Bandgap
- Ca0.999Eu0.001MgSi2O6: 7.9 eV
- HgMg2: 0 eV
- Mg3(VO4)2: 3.85 eV
- Mg2Ge0.2Si0.8: 0.79 eV